K₂PdCl₄
Bandgap: 1.83 eV

CsPb₂Cl₅
Bandgap: 4.27 eV

NbCl₅
Bandgap: 2.7 eV

CsSnBr₂Cl
Bandgap: 2.1 eV

Cs3Sb0.26Bi1.74Cl9
Bandgap: 2.95 eV

CsPbBr0.9Cl2.1
Bandgap: 2.72 eV

Nb₃Cl₈
Bandgap: 1.12 eV

TlCl
Bandgap: 3.2 eV

RbZn₂BO₃Cl₂
Bandgap: 6.26 eV

Pb₂TiOF(SeO₃)₂Cl
Bandgap: 3.34 eV